The valence and conduction bands of CsPbBr2.1Cl0.9 are separated by approximately 2.47 eV.

The valence and conduction bands of CsEuBr₃ are separated by about 2.9 eV.